The band gap of Bi2O2(BO2(OH)) is 2.85 eV.

The band gap of MoH2Te2O8 (3.39 eV) is narrower than that of H2 (15.0 eV).

C14H10 is a wide-gap material whose band gap is about 3.9 eV.

How wide is the band gap in KH3(SeO3)2? It's 4.88 eV.

Take the band gap of Ca5Sb2(NH)2 to be about 1.88 eV.